Table 7. Band gap of some solids
Material	Eg (eV)
AgNb0.35Ta0.65O3	3.0
LiNb0.3Ta0.7O3	4.09